It takes 3.01 eV to lift an electron across the bandgap of K0.5Bi0.5TiO3. KH₂PO₄ is an insulator. Its bandgap is around 7.0 eV. For KBr, $E_g$ = 7.4 eV. Another example is K₃Ta₂S₁₁, with a bandgap of approximately 2.21 eV. KEuPSe₄'s bandgap is about 1.88 eV. KGaSnS₄ is a semiconductor whose bandgap is around 2.1 eV.